[measured] GdInO3 (P63cm, fitted from 50 to 300 K, from a Curie–Weiss fit, on a powder): effective paramagnetic moment = 8 μB
[measured] HoCdCu4 (F-43m, from the high-temperature magnetic susceptibility): effective paramagnetic moment = 10 μB
[measured] ErAl3 (R-3m, along c, fitted above 100 K, from a Curie–Weiss fit, on a single crystal): effective paramagnetic moment = 9.9 μB
[measured] Ce2PdIn8 (P4/mmm, along a, with the field along a, fitted above 50 K, by magnetic susceptibility, on a single crystal): effective paramagnetic moment = 2.6 μB
[measured] TbNi4Si (Cmmm, fitted from 90 to 300 K, from a Curie–Weiss fit, on a polycrystal): effective paramagnetic moment = 9.9 μB
[measured] Nd4Sb3 (I-43d, from a Curie–Weiss fit, on a polycrystal): effective paramagnetic moment = 3.6 μB
[measured] Tb2Ti2O7 (Fd-3m, fitted above 200 K, from a Curie–Weiss fit): effective paramagnetic moment = 9.6 μB
[measured] U3Si6Pd20 (Fm-3m, fitted above about 50 K, from the magnetic susceptibility, on a single crystal): effective paramagnetic moment = 3.3 μB
[measured] EuGe12Pt4 (Im-3, roughly, fitted from 50 to 300 K, from a Curie–Weiss fit, on a polycrystal): effective paramagnetic moment = 7.9 μB
[measured] Be13Gd (Fm-3c, by magnetisation measurements, on a polycrystal): effective paramagnetic moment = 7.9 μB
[measured] Gd2Sn2O7 (Fd-3m): effective paramagnetic moment = 8.1 μB